Ca2BN2Cl's forbidden gap is around 3.99 eV.

CaFeSeO (Pnma) has a forbidden gap of about 1.83 eV.

Ca3GeO is a semiconductor. Its forbidden gap is about 0.8 eV.

Ca3Cu2O4Cl2 is a semiconductor. Its forbidden gap is approximately 1.4 eV.

How wide is the forbidden gap in Ca2Pb? It's around 0.46 eV.

Ca3Ir4Ge13 is a metallic conductor, and has no forbidden gap.